Ni0.5Zn0.5Fe2O4
Forbidden gap: 2.02 eV

Y2O3
Forbidden gap: 5.6 eV

LaFePO
Forbidden gap: 0 eV

Pb3O4
Forbidden gap: 2.14 eV

Ag2WO4
Forbidden gap: 3.21 eV

H4Pb3C4Br4O4
Forbidden gap: 3.71 eV